Mg2Ge0.6Si0.4 exhibits a band gap of approximately 0.75 eV. For URhGe, the band gap is zero.